Band gap
- Ba5(BO3)3F: 5.3 eV
- SrB6: 1.0 eV
- B12Y: 0 eV
- B4Ru4Y: 0 eV
- CsBe2BO3F2: 8.23 eV
- Bi(BO2)3: 4.55 eV